Reported measurements

[measured] Cs3Sb2Cl9 (Pnma, orthorhombic beta phase, Pnma setting, 293 K): unit cell = a = 18.652 Å, c = 13.062 Å
[measured] Ti0.51Fe0.47V0.02 (Pm-3m, B2 (CsCl type)): unit cell = a = 2.991 Å
[measured] NiH12Cl2O6 (C2/m): unit cell = 9.55 Å³ per atom
[measured] GaMo3 (Pm-3n, 40 K): unit cell = a = 4.939 Å, 15.06 Å³ per atom